Measured properties

NaCl (Fm-3m, powder): Approximate pressure at which rocksalt NaCl transforms reversibly to the CsCl type at room temperature; the CsCl type is stable above it | experimental | value 300 kbar
TeO2 (P41212, powder): Hydrostatic pressure above which tetragonal paratellurite (P41212) gives way to the orthorhombic high-pressure phase (P212121, not gamma-TeO2); the transition is continuous, with no volume jump or hysteresis, and the value is where the orthorhombic distortion extrapolates to zero | experimental | value 9.1 kbar
InAgSe2 (I-42d, powder): Approximate applied pressure at which chalcopyrite AgInSe2 transforms to a denser, cation-disordered face-centred cubic phase (about 40 kbar; the paper's scheme gives 40-45 kbar). The product was identified after release of pressure and read as 'dense zincblende' rather than rock salt. This is a formation pressure on compression, not an equilibrium boundary; the temperature and hydrostaticity of the treatment are not stated | experimental | value 40 kbar
KBr (Fm-3m): Pressure at which KBr transforms from rocksalt (stable below) to CsCl type (stable above), from Bridgman's measurements | experimental | value 18.05 kbar
KI (Fm-3m): Pressure at which compressed KI changes from the rock-salt (B1) to the CsCl-type (B2) structure at room temperature, extrapolated from the phase boundary measured at higher temperatures | experimental | value 17.343 kbar
HgSe (F-43m): Hydrostatic pressure at which zinc blende HgSe transforms to the denser trigonal cinnabar structure (P3121/P3221) on compression at room temperature | experimental | value 9.5 kbar
InCuSe2 (I-42d, powder): Pressure at which chalcopyrite CuInSe2 starts to transform to the cation-disordered rock-salt (Fm-3m) phase, on increasing pressure at room temperature | experimental | value 70.03 kbar